It takes about 15.0 eV to lift an electron across the band gap of H₂. What is the band gap of NaH₃(SeO₃)₂? It is around 4.95 eV. How wide is the band gap in MnAs₃H₄S₆N? It's 2.08 eV. C₂₂H₂₂N₂O₂S₂ is a semiconductor whose band gap is around 2.73 eV. For VH0.5, the band gap is zero. The accepted value for the band gap of C₂₂H₁₄ (P-1) is 1.78 eV.